tantalum metal
Band gap: 0 eV

Ta3Au
Band gap: 0 eV

Tb4O4Se3
Band gap: 1.38 eV

terbium(IV) oxide
Band gap: 2.0 eV

terbium orthochromite (TbCrO3)
Band gap: 3.27 eV

terbium tantalate
Band gap: 4.0 eV

terbium metal (Tb)
Band gap: 0 eV

RbTb2CuSe4
Band gap: 1.62 eV

diterbium trioxide
Band gap: 3.8 eV

terbium dodecaboride (TbB12)
Band gap: 0 eV